For Na6Si3S8O, the gap is 3.57 eV.

For Cu2ZnSn0.5Si0.5S4, the gap is 1.7 eV.

With a gap of about 1.12 eV, silicon is a semiconductor.

NbReSi has a gap of 0 eV. It is a metal.

The gap of magnesium silicide (Mg2Si) is about 0.78 eV.

How wide is the gap in Ba3Si6O12N2? It's around 5.25 eV.